Going from Ba₂PbO₄ to SrTiO₃, the bandgap rises from 1.7 eV to 3.2 eV.

The bandgap in Nd₂SO₂ amounts to about 4.28 eV.

For La₂Mo₃O₁₂, Eg = 3.6 eV.